Bandgap
- Zn0.59Be0.41Se: 3.64 eV
- Zn4B6O13: 5.8 eV